TlPb₂Br₃I₂ is known to have a forbidden gap of 2.53 eV. CuTlTe₂ has a wider forbidden gap (0.9 eV) than Tl₄PbTe₃ (0.19 eV). PtTl₂ is a metal, with no forbidden gap. TlErP₂Se₆ has a forbidden gap of 2.13 eV. Another example is TlGaS₂, with a forbidden gap of around 2.45 eV.